AgBiSe₂
Band gap: 0.6 eV

LaOCuSe
Band gap: 2.8 eV

RhSe₃
Band gap: 0.7 eV

Ba₃In₂Ag₂Se₂O₅
Band gap: 1.44 eV